How wide is the band gap in CsHgBr3? It's around 3.0 eV. What is the band gap of CsSnIBr2? It is 1.65 eV. Cs3Bi2I6Cl3 is known to have a band gap of 2.07 eV. CsSnI2Br exhibits a band gap of 1.4 eV.